Forbidden gap
- SrOs₄Sb₁₂: 0 eV
- RbOs₂O₆: 0 eV
- IrOs₃: 0 eV
- OsW₂: 0 eV
- lithium iron(III) diphosphate: 2.58 eV
- Mo₄P₃: 0 eV
- Cs₅P₅Se₁₂: 2.17 eV
- ScV0.3P0.7O4: 3.94 eV
- GaAs0.6P0.4: 1.91 eV
- Eu₃InP₃: 0.5 eV